The band gap in Sr₂TiO₄ amounts to around 3.52 eV.

With a band gap of 4.4 eV, SrTa₂O₆ (orthorhombic) is a wide-gap material.

The band gap in Sr₂NiTeO₆ amounts to about 3.71 eV.

SrTb₂S₄ ($E_g$ = 2.88 eV) is a semiconductor.

It takes approximately 3.1 eV to lift an electron across the band gap of SrY₂S₄.

The band gap of Gd₂Sn₂O₇ is 4.9 eV.

Going from SnTe(PbSe)₄ to SnSe0.7Te0.3, the band gap rises from 0.14 eV to 0.64 eV.

Consider CuAgZnSnS₄, which has a band gap of 1.4 eV.

The valence and conduction bands of AlSnBO₄ are separated by approximately 3.73 eV.